[experimental] Te2Pd (P-3m1): Approximate in-plane resistivity at 300 K under a hydrostatic pressure of 2.49 GPa, as a percentage of its ambient-pressure value (below 100 means a decrease): value = 80 % of the ambient-pressure value